Li4CdSn2S7's band gap is about 2.59 eV.

The band gap of RbBiS2 is 1.36 eV.

Ba8Sn4S15 is known to have a band gap of 2.31 eV.

BaPS3 is a wide-gap material whose band gap is 4.3 eV.

The band gap in CdEr2S4 amounts to 1.8 eV.

Zn3GaInS6 possesses a band gap of approximately 3.26 eV.

It takes 0.14 eV to lift an electron across the band gap of TaS3.

For C2H8CdI2N4S2, E_g = 3.83 eV.

Tl4SiS4 is characterized by a band gap of 2.2 eV.

Consider Cu0.675Ga0.62Ge0.365S2, which has a band gap of 2.24 eV.